Reported measurements

| composition | standard entropy [J/(mol K)], experimental |
|---|---|
| FeTe2 (Pnnm, 298.15 K) | 100 |
| Li2CO3 (C2/c, 298 K) | 90.18 |
| LaCl3 (P63/m, 298.15 K) | 137.6 |
| Fe (Im-3m, 298.15 K) | 27.3 |